Cu2SiS3
Bandgap: 2.56 eV

Ca2Si
Bandgap: 0.9 eV

TiSiRu2
Bandgap: 0.24 eV

Li2IrSi3
Bandgap: 0 eV

BaSiN2
Bandgap: 4.1 eV

MgSiO3
Bandgap: 8.8 eV

Mg2Ge0.6Si0.4
Bandgap: 0.75 eV

CeFe9Si4
Bandgap: 0 eV

PrCu2Si2
Bandgap: 0 eV

LaSi
Bandgap: 0 eV